NaLiZnS2 is a wide-gap material. Its bandgap is 3.41 eV. What is the bandgap of LiH3(SeO3)2? It is about 4.9 eV. Consider lithium metaborate (LiBO2), which has a bandgap of around 7.56 eV. Lithium zinc arsenide (LiZnAs) possesses a bandgap of 1.51 eV.